Bi2OS2's band gap is 0.99 eV.

BaTi2O5 is a wide-gap material. Its band gap is around 3.4 eV.

LaLuO3 has a 5.6 eV band gap.

Dy2O3 is a wide-gap material with a band gap of about 5.0 eV.

For Pb0.4Ca0.3Sr0.3MoO4, the band gap is about 3.4 eV.

The band gap of PdCoO2 is 0 eV, as it is metallic.